| Crystal | Band-gap energy (eV) |
|---|---|
| DyNiSb | 0.13 |
| Dy2Mo2O7 | 0.17 |
| CsZnDyTe3 | 2.12 |
| DyOBr | 5.41 |